Y3Os4Ge13 is a metal, with no band gap.

Osmium (Os) is a metal (E_g = 0 eV).

Another example is OsAs2, with a band gap of 0.9 eV.

BaOs4Sb12 has a band gap of 0 eV. It is a metal.

OsTa is a metal (E_g = 0 eV).

E_g(osmium tetraphosphide) = 0.4 eV.